La2CuSbS5 ($E_g$ = 2.06 eV) is a semiconductor. How wide is the band gap in La0.92Bi1.08S3? It's 0.98 eV.